The valence and conduction bands of Bi7O5F11 are separated by about 4.05 eV. LaLuO3 is characterized by a band gap of around 5.6 eV. ScPO4 exhibits a band gap of 7.2 eV. The band gap in SmOCl amounts to 4.74 eV.